With a band gap of 2.5 eV, MnGeN2 is a semiconductor.

Pb2GeS4's band gap is 2.29 eV.

The band gap in Ge0.8Si0.2 amounts to about 0.86 eV.

Gd2CCl2 ($E_g$ = 0.39 eV) is a narrow-gap material.

GdCrO3 ($E_g$ = 3.21 eV) is a wide-gap material.

It takes around 0.08 eV to lift an electron across the band gap of GdPdBi.

The accepted value for the band gap of Gd2TiZnO6 is 3.8 eV.

Gd4Sb3 has no band gap: it is a metal.

The conduction band of GdFe2BiO6 lies 1.8 eV above its valence band.

For GdAlO3, the band gap is 7.08 eV.